| Material | Forbidden gap (eV) |
|---|---|
| hafnium indium carbide (Hf2InC) | 0 |
| Ce2CoIn8 | 0 |
| V3In | 0 |
| In(PO3)3 | 5.6 |
| LaInPt | 0 |
| Hg3In2Te6 | 0.72 |
| LaIr5 | 0 |
| IrSn2 | 0 |
| Ge7Ir3 | 0 |
| distrontium iridium tetroxide (Sr2IrO4) | 0.62 |